{"formula": "CsCaI3 (Pnma)", "source": "measured", "unit cell": "a = 8.62 Å, b = 12.28 Å, c = 8.55 Å"}